How wide is the band gap in Rb₃Bi₂Br₉? It's 2.62 eV. For CaBi₂, the band gap is zero.